Table 7. Band gap of some solids
Material	$E_g$ (eV)
Eu2O3	4.3
ScCuCa0.01O2	3.91